| Compound | Forbidden gap (eV) |
|---|---|
| EuCo2Si2 | 0 |
| Co2GeO4 | 3.16 |
| Ti2Co | 0 |
| Co2Ge3Te3 | 0.77 |